NbSiAs has a band gap of 0 eV. It is a metal. What is the band gap of MnSi? It has none, as it is a metal. The valence and conduction bands of MgY6Si2S14 are separated by 2.26 eV. Nb5Si3 is a metal, with no band gap. K3Ta3Si2O13 is known to have a band gap of approximately 4.1 eV. Cd4SiSe6 has a wider band gap (1.95 eV) than Cu1.96Zn0.99Ge0.28Si0.74Se4 (1.86 eV). LaSi2 has no band gap: it is a metal. The band gap of Cu1.92Zn0.98Ge0.18Si0.85Se4 is 1.95 eV. UFe2Si2 is metallic, so its band gap is 0 eV.